Table 6. Band gap of some solids
Material	E_g (eV)
Eu2CuO4	1.7
CsEuAsS3	2.0
EuCdGeS4	2.5
EuC4O4	2.64